Table 6. Forbidden gap of some solids
Material	$E_g$ (eV)
Se0.5Te0.5	0.75
AgGa0.5In0.5Se2	1.4
K4Hf3Se14	2.02
CuGa0.95In0.05Se2	1.65
CuGa3Se5	1.82
Cu1.92Zn0.98Ge0.18Si0.85Se4	1.95